Energy gap
- germanium monotelluride (GeTe): 0.7 eV
- tetraindium tritelluride: 0.48 eV
- copper ditelluride (CuTe2): 0 eV
- zinc telluride (ZnTe): 2.26 eV